Values from experiment

Researchers measured LaInO3 (Pnma, 295 K) and found that its unit cell is a = 5.94 Å, b = 8.22 Å, c = 5.72 Å, 14.0 Å³ per atom.
When PrSF (P4/nmm) is measured, the unit cell is a = 3.96 Å, c = 6.92 Å, 18.1 Å³ per atom.
When CrH12C6N3O12 (R3, 293 K) is measured, the unit cell is a = 7.94 Å, c = 21.52 Å, 11.5 Å³ per atom.
When SrP2H6O9 (P-1) is measured, the unit cell is 10.6 Å³ per atom.
When Sb2H6C3OF14 (Cmc21, 171 K) is measured, the unit cell is a = 9.29 Å, b = 12.46 Å, c = 11.55 Å, 12.9 Å³ per atom.
When VBiO4 (C2/c, 295 K) is measured, the unit cell is 12.9 Å³ per atom.
When MgSiO3 (R-3) is measured, the unit cell is a = 4.73 Å, c = 13.56 Å, 8.8 Å³ per atom.
Researchers measured EuZnGe (P63/mmc, hexagonal ZrBeSi-type, 300 K) and found that its unit cell is a = 4.37 Å, c = 8.6 Å.
Researchers measured MnFeMo3O8 (P63mc, 298 K) and found that its unit cell is a = 5.78 Å, c = 10.14 Å.
When Na7Fe3O8 (P-1) is measured, the unit cell is 13.9 Å³ per atom.
Researchers measured Zr0.985V0.015O2 (P21/c) and found that its unit cell is a = 5.15 Å, b = 5.2 Å, c = 5.32 Å.
When Cu2PO4F (C2/c) is measured, the unit cell is 10.7 Å³ per atom.